Reported measurements

## LaCoGe (P4/nmm, powder): Néel temperature (approximate) of LaCoGe, below which the Co spins order weakly and antiferromagnetically; interpreted as a spin-density wave, checkerboard within each Co plane with a long period along c and moments along c
Measured results
value: 18 K

## LaCrSb3 (Pbcm): Ferromagnetic Curie temperature of single-crystal LaCrSb3 with V on 18% of the Cr sites (133 K without V)
Measured results
value: 62 K

## Sr3Fe3Si2SbO14 (P321, powder): Néel temperature of Sr3SbFe3Si2O14, below which the Fe3+ moments order antiferromagnetically, at 120° to one another within each triangle in the ab plane and rotating as an incommensurate helix along c
Measured results
value: 36 K

## CeRuPO (P4/nmm): Neel temperature (pressure-induced antiferromagnetic order) under 2.54 GPa of hydrostatic pressure, from a weak anomaly and so less accurate; at ambient pressure the crystal is ferromagnetic below 14 K
Measured results
value: 4.81 K

## Y2Mn2O7 (Fd-3m, powder): Curie temperature of Y2Mn2O7 (uncertainty 1 K), below which the Mn spins align mainly ferromagnetically, with spin-glass features in low fields
Measured results
value: 18 K

## MnB (Pnma, polycrystal): Ferromagnetic Curie temperature of undoped MnB, the x = 0 end of Mn1-xFexB
Measured results
value: 567 K

## MnB (Pnma): Curie temperature of FeB-type MnB, where ferromagnetic order (Mn spins parallel) gives way to paramagnetism on heating, from the spontaneous magnetization
Measured results
value: 567 K

## TbAl2 (Fd-3m, polycrystal): Temperature of the peak in magnetic entropy change (field changes up to 2 T; not a zero-field freezing temperature), which the authors associate with the spin-glass to paramagnet transition, in Tb0.15Y0.85Al2 (85% of the Tb replaced by Y); it falls as Y is added
Measured results
value: 10 K